Table 6. Forbidden gap of some solids
Material	Eg (eV)
BeS	5.5
NbBe2	0
ZrBe13	0
Ta3Be2	0
BeAu	0
Zn0.59Be0.41Se	3.64